MgGeO3 is characterized by a band gap of approximately 5.68 eV.

Another example is MgTa2O6, with a band gap of 4.28 eV.

Mg(ScSe2)2 and MgTe have band gaps of 2.3 and 3.5 eV, respectively.

The band gap in MgBi2O6 amounts to about 1.8 eV.

CeMg has a band gap of 0 eV. It is a metal.